Bi(SbTe₂)₃ has a gap of approximately 0.17 eV. With a gap of 3.75 eV, Sr₂CaTeO₆ is a wide-gap material.